LaRhSn is a metallic conductor, and has no bandgap. BiLa has no bandgap: it is a metal. LaIn3 is a metal (Eg = 0 eV). Kr is known to have a bandgap of about 11.61 eV. For Na2KSb, the bandgap is approximately 1.0 eV. KCu3S2 and KSmGeSe4 have bandgaps of 1.46 and 2.2 eV, respectively. KClO3 is an insulator whose bandgap is 8.0 eV. Another example is K2BaSnS4, with a bandgap of 3.09 eV. The bandgap in K2Ag2GeSe4 amounts to 2.0 eV.